Some typical values of the bandgap are 0 eV for Tc2Zr, 0.4 eV for chromium silicon telluride (CrSiTe3), 3.9 eV for Ca2CdTeO6, 2.85 eV for Ag2Mo3Te3O16, 1.36 eV for Ba2YInTe5 and 0 eV for lanthanum monotelluride.